What is the gap of Al0.9In1.1Se3? It is approximately 2.3 eV.

NbNi2Al is metallic, so its gap is 0 eV.

Al2Te3 exhibits a gap of about 2.5 eV.

It takes about 2.5 eV to lift an electron across the gap of Al4SiC4.

ThNi2Al3 has a gap of 0 eV. It is a metal.

The gap of Ca12Al14O33 is 7.0 eV.